It takes about 5.1 eV to lift an electron across the band gap of LiNiPO₄. ZnPS₃ is a wide-gap material. Its band gap is approximately 3.4 eV.